Laboratory data

- Co4Gd3Sn13 (Pm-3n, of the Gd moments, by susceptibility and heat capacity, on a single crystal, for Gd): Néel temperature (experimental) 14.5 K